Some typical values of the bandgap are 1.37 eV for Ba2As1.25Bi0.75Se5 and 2.17 eV for CsGaSe3.